With a band gap of approximately 7.5 eV, lithium carbonate (Li2CO3) is an insulator.

Consider Cu0.11Li0.89GaO2, which has a band gap of about 3.0 eV.